Take the band gap of C4H4N6O5 to be approximately 2.45 eV.

ZnCN2 has a band gap of approximately 4.32 eV.

CFe2Si2Y2 is a metal, with no band gap.

What is the band gap of CuNi(CN)4? It is 2.7 eV.

La2C3 has a band gap of 0 eV. It is a metal.

KPb2C2O6F is a wide-gap material. Its band gap is approximately 3.9 eV.